| Crystal | Bandgap (eV) |
|---|---|
| Ag2GeS3 | 1.98 |
| ZnGeGaN3 | 3.03 |
| Cu6Ge6O18 | 3.47 |
| GeZr3 | 0 |
| Ca3Ir4Ge13 | 0 |
| Ag2GeO3 | 1.8 |
| GeS | 1.65 |
| Na8Mn2(Ge2Se6)2 | 1.95 |
| CaGe3 | 0 |
| Cr2Ge2Te6 | 0.6 |